The valence and conduction bands of barium indium oxide are separated by 2.94 eV.

For HgIn2Te4, the band gap is approximately 0.86 eV.

The valence and conduction bands of Cs2InAgBr6 are separated by about 2.36 eV.

The conduction band of Cu0.55Ag0.4InTe2 lies about 0.89 eV above its valence band.

Another example is SrIr4In2Ge4, with a band gap of approximately 0.25 eV.

The valence and conduction bands of GaInP2 are separated by 1.9 eV.

The band gap of mercury indium selenide (HgIn2Se4) is 1.45 eV.

Consider CsInTe2, which has a band gap of 2.16 eV.

Indium (In) is a metal, with no band gap.

The band gap in hexaindium heptasulfide amounts to around 0.64 eV.